CdBr2 is a wide-gap material whose band gap is 4.5 eV.

For CdI2, Eg = 3.5 eV.

CdAs2 (Eg = 1.0 eV) is a semiconductor.

K2Au4CdS4 (Eg = 2.79 eV) is a semiconductor.

Cd0.95Mn0.05Te (Eg = 1.66 eV) is a semiconductor.

It takes around 2.21 eV to lift an electron across the band gap of Ba2Cd2Cu2S5.

Eg(Cu2CdGeSe4) = 1.2 eV.

CdIn2S4's band gap is 2.28 eV.

For CdGeAs2, Eg = 0.53 eV.

Cd2NF is known to have a band gap of 2.48 eV.